Table 5. Forbidden gap of some solids
Material	$E_g$ (eV)
AlP	2.45
ZnP₂ (P41212)	2.21
Cs₂InP₂S₇	3.24
FePS	0.25
ZnSiP₂	2.1
Pa	0
Pb₂GeS₄	2.29
UPb₃	0
Cu₂PbO₂	1.7
Pb0.1Cd0.9I2	2.96